Cu2EuGeSe4 and CsCdSmSe3 have bandgaps of 1.74 and 2.47 eV, respectively. Ag8SiSe6 is a semiconductor. Its bandgap is 0.97 eV. CuSeO3 is known to have a bandgap of 3.9 eV. The bandgap of Zn0.25Mn0.75Ga2Se4 (2.52 eV) is narrower than that of K2Zn3Se4 (3.0 eV). For In0.4Ga1.6HgSe4, the bandgap is around 1.99 eV. KSmGeSe4 possesses a bandgap of 2.2 eV. The accepted value for the bandgap of Cs2HgSn3Se8 is about 1.96 eV. Take the bandgap of SnS1.6Se0.4 to be 1.9 eV.